The accepted value for the band gap of Eu3In2P4 is 0.5 eV. It takes around 1.8 eV to lift an electron across the band gap of europium selenide (EuSe). The accepted value for the band gap of Lu2EuSe4 is 1.7 eV. The band gap of EuRu4Sb12 is 0 eV, as it is metallic.